Measured properties

Task: give the experimental result for AsSe6IF6 (P2/c).
Answer: unit cell 22.5 Å³ per atom

Task: give the experimental result for Te2Pd (P-3m1, 113 K).
Answer: unit cell a = 4.02 Å, c = 5.11 Å, 23.9 Å³ per atom

Q: What unit cell has been measured for SrMnO3 (C2221, 4-layer polytype, powder, 100 K)?
A: a = 5.44 Å, b = 9.42 Å, c = 9.06 Å.

Q: What unit cell has been measured for H8C4NCl3O (Cc, 185 K)?
A: 13.0 Å³ per atom.

Task: give the experimental result for ErZn5 (P6/mmm).
Answer: unit cell a = 5.39 Å, c = 4.18 Å, 17.5 Å³ per atom

Task: give the experimental result for AsS (P21/c, 293 K).
Answer: unit cell 25.0 Å³ per atom

Task: give the experimental result for Pb2SeS (Fm-3m).
Answer: unit cell a = 6.05 Å

Task: give the experimental result for Zr2Te4Br2O11 (P-1, 100 K).
Answer: unit cell 17.4 Å³ per atom

Q: What unit cell has been measured for C24H10F10Hg (P-1, 293 K)?
A: 11.9 Å³ per atom.

Task: give the experimental result for BaHfN2 (P4/nmm, powder).
Answer: unit cell a = 4.13 Å, c = 8.38 Å

Q: What unit cell has been measured for BaZr0.8Co0.2O3 (Pm-3m, nanostructure)?
A: a = 4.17 Å.

Q: What unit cell has been measured for Ba2P2O7 (Pnma, 296 K)?
A: a = 9.29 Å, b = 5.61 Å, c = 13.81 Å, 16.4 Å³ per atom.